The bandgap of Ba2DySbO6 is 4.52 eV.

The accepted value for the bandgap of Gd2InSbO7 is 2.9 eV.

Consider NaSbO3, which has a bandgap of 3.6 eV.

Cs3(Sb0.43Bi0.57)2Br9 is a semiconductor with a bandgap of about 2.11 eV.

For Bi3SbO7, the bandgap is 2.71 eV.

La4Sb3 is a metal, with no bandgap.

What is the bandgap of USb2? It has none, as it is a metal.

ZnSb2O6 is a wide-gap material whose bandgap is 3.38 eV.

The bandgap of ZnSb is approximately 0.56 eV.

Another example is SbI3, with a bandgap of 2.3 eV.